Experimental results

[experimental] GePr2Rh3 (R-3m, from magnetic measurements, on a polycrystal): Curie temperature = 8.5 K
[experimental] CoFeP (Pnma): Curie temperature = 425 K
[experimental] Ho3NiGe2 (Pnma, of the Ho moments, to a mixed antiferromagnetic–ferromagnetic order, by magnetic measurements, for Ho): Curie temperature = 43 K
[experimental] GdCo9Si4 (I4/mcm, roughly, by magnetisation and heat capacity): Curie temperature = 47 K
[experimental] VPt3 (I4/mmm, roughly, by remanent magnetisation measurements): Curie temperature = 210 K
[experimental] TbScGe (I4/mmm, by magnetisation and specific heat, on a polycrystal): Curie temperature = 250 K
[experimental] Cr2Te3 (P-31c, from a modified Arrott plot, on a single crystal): Curie temperature = 170.2 K
[experimental] Ce2Fe17N3 (R-3m, of the Fe moments, in a nitride that decomposes above 600 K, by Mössbauer spectroscopy, on a powder, for Fe): Curie temperature = 704 K